| Compound | Band gap (eV) |
|---|---|
| TaGe1.5Si0.5 | 0 |
| Co4Sc5Si10 | 0 |
| Cu2Sn0.5Si0.5S3 | 1.4 |
| PtSi | 0 |
| CsSmGeSe4 | 2.2 |
| CuSm3GeS7 | 2.29 |